WS2 is a semiconductor whose bandgap is 1.35 eV.

W3Si has a bandgap of 0 eV. It is a metal.

Consider Pr3WO6Cl3, which has a bandgap of around 3.34 eV.

E_g(CuWO4) = 2.3 eV.